The band gap is 1.89 eV for La4Se3O4 and 0 eV for Ir2La.